Measured properties

## SbRh (Pnma)
Experimental results
unit cell: a = 5.972 Å, b = 3.862 Å, c = 6.324 Å, 18.23 Å³ per atom

## U2Fe2Sn (P4/mbm)
Experimental results
unit cell: a = 7.296 Å

## K4Au6S5 (P-62c)
Experimental results
unit cell: a = 9.631 Å, c = 9.856 Å, 26.39 Å³ per atom

## BaNiO3 (P63/mmc)
Experimental results
unit cell: a = 5.629 Å, c = 4.811 Å, 13.20 Å³ per atom

## H9C3SIBr2 (C2/c, 293 K)
Experimental results
unit cell: 15.46 Å³ per atom

## UAs2 (P4/nmm)
Experimental results
unit cell: a = 3.96 Å, c = 8.12 Å

## Lu2SiO5 (P21/c)
Experimental results
unit cell: a = 8.987 Å, b = 6.706 Å, c = 6.595 Å

## LuMnO3 (P63cm, powder, hexagonal, 298 K)
Experimental results
unit cell: a = 6.048 Å, c = 11.383 Å